Values from experiment

compound & method & refractive index \\
\hline
AgGaS2 (I-42d, at 600 nm, along c) & experiment & 2.5303 \\